CsCdCl₃ has a 4.75 eV energy gap. For CsEuBr₃, E_g = 2.9 eV.